How wide is the forbidden gap in CaTiO3? It's around 3.5 eV.

CaCuO2's forbidden gap is about 1.5 eV.

Take the forbidden gap of Ca3Mn2O7 to be 1.29 eV.

CaMg2N2's forbidden gap is 3.2 eV.

CaHg3 has no forbidden gap: it is a metal.

It takes approximately 3.99 eV to lift an electron across the forbidden gap of Ca2BN2Cl.